PbBi2O6 ($E_g$ = 1.92 eV) is a semiconductor. With an energy gap of approximately 2.24 eV, Bi4Cl3IO4 is a semiconductor. $E_g$(Bi2Te1.584S1.416) = 0.2 eV. CsBi4Te6 is known to have an energy gap of about 0.1 eV. The energy gap is 3.46 eV in Na0.5Bi2.5Nb2O9, against 2.95 eV in Cs3Sb0.26Bi1.74Cl9.